The gap in CdO amounts to 0.84 eV. The gap of CdGaInS4 (2.58 eV) is narrower than that of Cd3PCl3 (2.7 eV). Zn0.92Cd0.08Se's gap is about 2.61 eV.